Reported measurements

## SrCu2O2 (I41/amd, film, 1.5e+17 carriers per cm³, Hall, 295 K)
Experimental results
hole mobility: 2.2 cm²/(V s)

## C (Fd-3m, drift, 295 K)
Experimental results
hole mobility: 2534 cm²/(V s)

## ZnGeP2 (I-42d, 295 K)
Experimental results
hole mobility: 20 cm²/(V s)

## GaN (P63mc, Hall, 295 K)
Experimental results
hole mobility: 31 cm²/(V s)

## PtO (P42/mmc, film, 1.2e+21 carriers per cm³, Hall, 295 K)
Experimental results
hole mobility: 1.6 cm²/(V s)

## Ge0.995Ti0.005Te (R3m, 8e+20 carriers per cm³, Hall, 295 K)
Experimental results
hole mobility: 46.09 cm²/(V s)

## Eu2ZnSb2 (P63/mmc, polycrystal, Hall, 295 K)
Experimental results
hole mobility: 50 cm²/(V s)

## Ba(CuSe)2 (Pnma, polycrystal, 2e+18 carriers per cm³, Hall, 295 K)
Experimental results
hole mobility: 15 cm²/(V s)

## SnO (P4/nmm, polycrystal, Hall, 295 K)
Experimental results
hole mobility: 30 cm²/(V s)

## Cu3SbSe4 (I-42m, polycrystal, 97.8% dense, 5.2e+18 carriers per cm³, Hall, 295 K)
Experimental results
hole mobility: 49.9 cm²/(V s)

## InP (F-43m, 300 K)
Experimental results
hole mobility: 200 cm²/(V s)

## CdGeP2 (I-42d, 295 K)
Experimental results
hole mobility: 25 cm²/(V s)

## Cr2Se3 (R-3, polycrystal, 95% dense, 1.1e+20 carriers per cm³, Hall, 295 K)
Experimental results
hole mobility: 28.4 cm²/(V s)

## Ge0.95Se (P63mc, 5e+21 carriers per cm³, in the basal plane, Hall, 295 K)
Experimental results
hole mobility: 12.2 cm²/(V s)

## SnSe (Pnma, 295 K)
Experimental results
hole mobility: 110 cm²/(V s)

## Pb0.7Sn0.3Se0.7Te0.3 (Fm-3m, 1.4e+19 carriers per cm³, Hall, 295 K)
Experimental results
hole mobility: 379.7 cm²/(V s)